Cr3Rh
Band gap: 0 eV

B4Rh4Sm
Band gap: 0 eV

Rh2O3 (I)
Band gap: 1.4 eV

URhGa
Band gap: 0 eV